formula	value (measured) [meV/kbar]
CsI (Pm-3m, 9 K): Hydrostatic pressure coefficient dE/dP (not biaxial strain) of exciton D of CsI (6.008 eV, the upper of the doublet from the iodine 5p valence band to the Cs 5d-like conduction band) at 9 K, 0-7 kbar; the uncoupled slope from a three-level anticrossing fit to the measured energies; negative means the energy falls under compression	-11.1
SnS (Pnma, 295 K): Pressure coefficient dE/dP of the lowest indirect gap of SnS (1.049 eV) for light polarized along the authors' in-plane b axis, under pressure up to 40 kbar rather than biaxial strain; negative means compression narrows the gap	-6